NiCr2O4
Forbidden gap: 1.8 eV

ErNi0.96Sb
Forbidden gap: 0.1 eV

Ni(CN)2
Forbidden gap: 2.0 eV

BaNi2As2
Forbidden gap: 0 eV

U3Ni3Sb4
Forbidden gap: 0.27 eV

NpIr2
Forbidden gap: 0 eV